Measured properties

Experiments find that GdPt2 (Fd-3m) has a unit cell of a = 7.634 Å, 18.54 Å³ per atom.

Experiments find that LaFePO (P4/nmm, powder, 10 K) has a unit cell of a = 3.957 Å, c = 8.497 Å.

Experiment gives EuC2 (C2/c, powder, 298 K) a unit cell of a = 7.005 Å, c = 7.587 Å.

Experiments find that Na2MnPHO3F4 (P21/m, 120 K) has a unit cell of 11.67 Å³ per atom.

Experiments find that LiTl (Pm-3m) has a unit cell of a = 3.424 Å, 20.07 Å³ per atom.

Experiment gives Ni3AgP3H2O12 (C2/c, 293 K) a unit cell of 10.13 Å³ per atom.

Experiments find that LaCo2P2 (I4/mmm, powder, tetragonal layered ThCr2Si2-type) has a unit cell of a = 3.814 Å, c = 11.041 Å.

Experiments find that PrH4C6N2O7 (C2/c, 293 K) has a unit cell of 12.00 Å³ per atom.